Table 7. Band gap of some solids
Material	$E_g$ (eV)
Ti0.77Ge0.23O2	3.03
Ti₃AlC₂	0
TiAl	0
Sr₃Ti₂O₅F₄	3.51
ZrTiO₄	3.65
CeTi₂O₆	2.7
BaTiO₃	3.22
Cs₂TiI₂Br₄	1.38
TiCo	0
ZnTiO₃	3.1